Band gap
- NaSbS2: 1.73 eV
- Cs3Bi1.6Sb0.4Br9: 2.52 eV
- Mg3Sb1.2Bi0.8: 0.24 eV
- Cs3Sb0.48Bi1.52Cl9: 2.88 eV
- CoSb2: 0.17 eV
- RuSbTe: 0.5 eV